formula	value (measured) [W/(m K)]
SiO2 (P42/mnm, in the basal plane, 295 K): Thermal conductivity of SiO2 in the alpha-quartz structure (P3121 or its mirror image, instead of rutile-type stishovite), perpendicular to the c axis, at ambient conditions; the value itself, not a difference	6.4